Sulphur (S) and Na6ZnS4 have band gaps of 2.6 and 3.47 eV, respectively.

DyMo6S8 is a metal (Eg = 0 eV).

For antimony sulfide iodide (SbSI), Eg = 1.84 eV.